NaAlSi is metallic, so its bandgap is 0 eV. Dipalladium silicide (Pd₂Si) is a metallic conductor, and has no bandgap. For trimanganese silicide (Mn₃Si), the bandgap is zero. LuPd₂Si₂ is a metallic conductor, and has no bandgap. Pentaniobium trisilicide is a metal, with no bandgap. MgPtSi is metallic, so its bandgap is 0 eV.